Another example is K0.8Ti1.73Li0.27O4, with a band gap of about 3.79 eV.

The band gap of cesium titanium iodide is about 1.02 eV.

It takes about 2.8 eV to lift an electron across the band gap of cadmium titanium oxide.

Nb0.875Ti0.125 is a metal, with no band gap.

What is the band gap of TiO2 (rutile)? It is 3.0 eV.

The conduction band of Ti0.993V0.007O2 lies 3.18 eV above its valence band.

The band gap of KLaTiO4 is about 4.09 eV.

What is the band gap of barium tetratitanate? It is about 3.7 eV.

Nb0.1Ti0.9 has no band gap: it is a metal.

It takes around 3.3 eV to lift an electron across the band gap of Sr0.95Ti0.995Cu0.005O3.